BaPS₃ has a 4.3 eV gap.

Ag₂BaGeS₄ is a semiconductor. Its gap is around 2.12 eV.